Reported measurements

compound & method & unit cell \\
\hline
BiTeIO3 (P4/nmm, 293 K) & experiment & a = 4.11 Å, c = 27.99 Å, 19.7 Å³ per atom \\
Gd3MoB7 (Cmcm) & experiment & a = 3.5 Å, b = 16.16 Å, c = 9.52 Å \\
H10PtC2N2Cl2 (P4/mnc, 293 K) & experiment & a = 10.35 Å, c = 6.5 Å, 10.2 Å³ per atom \\
FeH4C6Br2N2 (Pmc21, 298 K) & experiment & a = 3.77 Å, b = 7.25 Å, c = 16.31 Å, 14.9 Å³ per atom \\
Pd0.36642Ag0.63358 (Fm-3m, film) & experiment & a = 4.01 Å \\
Cu2PHO5 (Pnnm, 180 K) & experiment & a = 8.06 Å, b = 8.38 Å, c = 5.88 Å, 11.0 Å³ per atom \\
SrNiF6 (R-3m) & experiment & a = 7.07 Å, c = 6.66 Å, 12.0 Å³ per atom \\
C6H14N18O4 (P21/c, 173 K) & experiment & a = 8.92 Å, b = 14.37 Å, c = 6.72 Å \\
MnFe2O4 (Fd-3m, powder) & experiment & a = 8.48 Å \\
ScIr2 (Fd-3m) & experiment & a = 7.35 Å, 16.5 Å³ per atom \\
SmPtIn (P-62m) & experiment & a = 7.59 Å, c = 3.95 Å \\
C6H6O2N3Cl (Pc, 293 K) & experiment & 10.7 Å³ per atom \\
Nb22O54 (P2/m, monoclinic shear structure of 3x3 and 4x3 blocks, 200 K) & experiment & a = 15.75 Å, b = 3.82 Å, c = 17.85 Å \\
Ba2In2Se5 (Pbca) & experiment & a = 12.22 Å, b = 13.66 Å, c = 13.18 Å, 30.6 Å³ per atom \\
C7H4HgI2S3 (P-1, 100 K) & experiment & 17.9 Å³ per atom \\
H19C6NO3 (P21/c, 200 K) & experiment & 8.5 Å³ per atom \\
H7C5N3 (P212121, 120 K) & experiment & a = 5.58 Å, b = 7.35 Å, c = 12.58 Å, 8.6 Å³ per atom \\
TiSb2 (I4/mcm, 293 K) & experiment & a = 6.65 Å, c = 5.81 Å, 21.4 Å³ per atom \\
UMn2Al20 (Fd-3m, powder, cubic CeCr2Al20 type, 100 K) & experiment & a = 14.32 Å \\
Cu3Se2 (P-421m) & experiment & a = 6.41 Å, c = 4.28 Å, 17.6 Å³ per atom \\
MgPd2Sb (Fm-3m, powder, full Heusler (MnCu2Al type), 300 K) & experiment & a = 6.45 Å \\
C6H6Cl6FeO9Ru2 (P-1, 120 K) & experiment & a = 6.91 Å, b = 11.77 Å, c = 12.56 Å \\
Rb2O (Fm-3m) & experiment & a = 6.74 Å, 25.5 Å³ per atom \\
C29H23N3O3S (P-1, 291 K) & experiment & 10.5 Å³ per atom \\